- LuBO3 (R-3c, powder): In content at which LuBO3 (with 2 at% Eu) synthesised at 780 °C forms almost wholly in the calcite structure (98% calcite, against 6% calcite and 94% vaterite without In); replacing Lu by In favours the calcite phase: value (measured) 10 at% In on the Lu site